Values from experiment

When KHgSb (P63/mmc, roughly, an indirect gap, at 10 K, by angle-resolved photoemission, on a single crystal) is measured, the band gap is 0.2 eV.

When BaLa4Ti4O15 (P-3c1, powder, diffuse reflectance onset) is measured, the band gap is 3.9 eV.

When ZnGeN2 (Pna21, film, spectroscopic ellipsometry) is measured, the band gap is 3.1 eV.

When Zn0.9Mn0.1O (P63mc, film, UV-visible absorbance, 295 K) is measured, the band gap is 3.4 eV.

When Tm2O3 (Ia-3, optical edge (Prokofiev et al. 1996)) is measured, the band gap is 5.4 eV.

When YNbO4 (C2/c, powder, monoclinic fergusonite, UV-vis diffuse reflectance) is measured, the band gap is 4.5 eV.

Researchers measured ZnAs2 (P21/c, exciton line in transmission plus binding energy, 300 K) and found that its band gap is 1.0 eV.

Researchers measured BaNb2P2O11 (R-3m, powder, UV/Vis spectroscopy) and found that its band gap is 3.5 eV.

Researchers measured SrTiO3 (I4/mcm, perovskite, time-gated photoluminescence, 8 K) and found that its band gap is 3.2 eV.

When GaAs0.6P0.4 (F-43m, 300 K) is measured, the band gap is 1.9 eV.

Researchers measured WSe2 (P63/mmc) and found that its band gap is 1.2 eV.

Researchers measured Ge(Bi3O5)4 (I23) and found that its band gap is 3.2 eV.

When Tl2Te3 (C2/c) is measured, the band gap is 0.7 eV.

When Fe2O3 (Ia-3, film, optical absorption) is measured, the band gap is 1.9 eV.

When Cd0.37Zn0.63Se (F-43m, free-exciton photoluminescence peak, 295 K) is measured, the band gap is 2.2 eV.

Researchers measured InGaS3 (P65, hexagonal, imaging spectroscopic ellipsometry) and found that its band gap is 2.7 eV.

Researchers measured Cd0.2Zn0.8Se (F-43m, zincblende, spectroscopic ellipsometry, 300 K) and found that its band gap is 2.4 eV.

Researchers measured FeSi4P4 (P1, powder, diffuse reflectance) and found that its band gap is 1.2 eV.

When Ga1.96Fe0.04O3 (C2/m, film, optical transmission) is measured, the band gap is 4.1 eV.

When BiIO (P4/nmm, nanostructure, diffuse reflectance) is measured, the band gap is 1.9 eV.

Researchers measured SrTiO3 (Pm-3m, powder, diffuse reflectance) and found that its band gap is 3.3 eV.

Researchers measured ZrNCl (R-3m) and found that its band gap is 3.0 eV.

When Ba2InO3F (P4/nmm, powder, diffuse reflectance) is measured, the band gap is 4.3 eV.

When Ga0.938In0.062As0.059Sb0.941 (F-43m, infrared transmission) is measured, the band gap is 0.6 eV.

Researchers measured PbS (Fm-3m, nanostructure, 4.6 nm, photoluminescence peak wavelength) and found that its band gap is 0.6 eV.

When TiO2 (I41/amd, nanostructure, anatase, UV-visible diffuse reflectance) is measured, the band gap is 3.1 eV.

Researchers measured Y0.95Dy0.05VO4 (I41/amd, diffuse reflectance) and found that its band gap is 3.6 eV.

When Cd3As1.32P0.68 (P42/nmc, tetragonal P42/nmc, ARPES) is measured, the band gap is 0.2 eV.

When Cd0.9Zn0.1Te (F-43m, photoluminescence, 4.5 K) is measured, the band gap is 1.7 eV.

When Ga1.974Cu0.026O3 (C2/m, film, UV-vis absorption) is measured, the band gap is 4.9 eV.

Researchers measured In0.99Ga0.01As (F-43m, photoluminescence, 12 K) and found that its band gap is 0.4 eV.

Researchers measured CaNbO2N (Pnma, optical absorption edge) and found that its band gap is 2.1 eV.